Values from experiment

| composition | unit cell, measured |
|---|---|
| Sr2ErRuO6 (P21/c, powder) | a = 5.761 Å, b = 5.764 Å |
| MnBPbO4 (Pnma) | a = 6.702 Å, b = 5.923 Å, c = 8.577 Å, 12.16 Å³ per atom |
| C12H13NO2 (P21/c, 120 K) | 9.06 Å³ per atom |
| Fe2Mo (P63/mmc, powder) | a = 4.745 Å, c = 7.734 Å |
| H14C5N3Cl (P21/c, 120 K) | 8.91 Å³ per atom |
| C9H4N2O (C2/m, 296 K) | 10.04 Å³ per atom |
| CsLiTiF6 (Pbcn, 295 K) | a = 9.251 Å, b = 11.92 Å, c = 10.271 Å, 15.73 Å³ per atom |
| LiBeAs (P4/nmm) | a = 3.749 Å, c = 6.219 Å |
| NiH12Cl2O12 (Pa-3) | a = 10.316 Å, 10.16 Å³ per atom |
| YbC2 (I4/mmm, powder, 298 K) | a = 3.64 Å, c = 6.116 Å |
| MgIrSi (Pnma, powder, orthorhombic TiNiSi-type, Pnma setting) | a = 6.574 Å, b = 4.015 Å, c = 6.969 Å |
| BaTiO3 (Pm-3m, 298 K) | a = 4.035 Å, 13.14 Å³ per atom |
| FeSbS (P21/c) | b = 5.95 Å |
| LiTlPHO3 (C2) | 13.84 Å³ per atom |
| HoRhIn5 (P4/mmm) | a = 4.59 Å, c = 7.389 Å |
| ScPO4 (I41/amd) | a = 6.589 Å, c = 5.806 Å, 10.50 Å³ per atom |